The band-gap energy is 2.49 eV for C7H8N2O2, 1.78 eV for C22H14 (P-1), 3.72 eV for AlH3 and 1.58 eV for C24H56BiI9N4.